UAl3Ni2 has a gap of 0 eV. It is a metal. Consider Ta2NiS5, which has a gap of around 0.27 eV. Mo2NiB2 is a metallic conductor, and has no gap. The gap of CeAl3Ni2 is 0 eV, as it is metallic. Take the gap of BaY2NiO5 to be 2.3 eV. HfNiSn is known to have a gap of approximately 0.49 eV. For NiB, the gap is zero. The valence and conduction bands of CsNiCl3 are separated by around 3.51 eV. CeNi2 is a metallic conductor, and has no gap. NiS2 has a gap of 0.27 eV.